| Compound | Gap (eV) |
|---|---|
| Lu2O3 | 5.5 |
| ThTeO | 1.45 |
| Ag3AsO4 | 1.55 |
| Ba3Lu4O9 | 5.64 |
| BaO3Os | 0 |
| GdCrO3 | 3.21 |